Bandgap
- AISe (AgInSe2): 1.23 eV
- BiCuSeO: 0.8 eV
- copper indium diselenide: 1.02 eV
- Se (hexagonal): 1.8 eV
- In0.8Ga1.2HgSe4: 1.89 eV
- ZnSe0.91Te0.09: 2.42 eV